formula, source, ordered moment [μB]
"TbScSb (P4/nmm, powder, for Tb, 2 K)", measured, 7.7
"VZn2P2O9 (I4cm, powder, for V, 1.5 K)", measured, 0.66
"Fe3Al (Fm-3m, for Fe)", measured, 1.5
"EuFe2As2 (Fmmm, orthorhombic low-temperature phase, for Fe)", measured, 0.98
"CeTe (Fm-3m, at a low temperature, for Ce)", measured, 0.3
"TbCo2B2C (I4/mmm, for Tb)", measured, 7.6
"Co2B (I4/mcm, for Co)", measured, 0.764
"NiCr2O4 (Fddd, powder, for Cr, 2 K)", measured, 1.49
"CeMgSn (Pnma, powder, for Ce, 2 K)", measured, 1.45
"FeGe (P213, for Fe)", measured, 1
"Pr0.9Ca0.1MnO3 (Pnma, orthorhombic perovskite, for Mn, 5 K)", measured, 3.41
"EuFe2As2 (Fmmm, orthorhombic distorted ThCr2Si2-type, for Fe)", measured, 0.99
"Nd2O3 (P-3m1, give or take 0.1, at 0.28 K, by neutron diffraction, on a polycrystal, for Nd)", measured, 1.87
"V2Ni3O8 (Cmce, for Ni, 0.1 K)", measured, 2.28
"CePd2Al3 (P6/mmm, for Ce)", measured, 0.38
"V2CoO4 (Fd-3m, powder, for V, 4 K)", measured, 0.7
"KMnBi (P4/nmm, powder, for Mn, 8.5 K)", measured, 4.5
"TbTiGe (P4/nmm, powder, for Tb, 2 K)", measured, 9
"LaMn0.93Sb2 (P4/nmm, powder, tetragonal layered, disordered Mn vacancies, for Mn, 20 K)", measured, 3.51
"Ba2YRuO6 (Fm-3m, powder, for Ru, 4.2 K)", measured, 2.11
"EuFeAs2 (Imm2, powder, 112-type orthorhombic, for Fe)", measured, 0.78
"Mn3As2 (C2/m, give or take 0.13, the largest of four Mn sites, at 3 K, by neutron diffraction, on a powder, for Mn)", measured, 4.48
"ZnV2O4 (Fd-3m, in the slightly tetragonal phase below 51 K, at 1.8 K, by neutron diffraction, on a powder, for V)", measured, 0.65
"EuMgSi (Pnma, powder, for Eu, 5.5 K)", measured, 6.74